La2Sb has no bandgap: it is a metal. LaFe4Sb12 is metallic, so its bandgap is 0 eV. LaSb2 is a metal (Eg = 0 eV). La5Si3 has a bandgap of 0 eV. It is a metal. Another example is La4FeSb2S10, with a bandgap of 1.0 eV. What is the bandgap of LaCuOTe? It is 2.31 eV.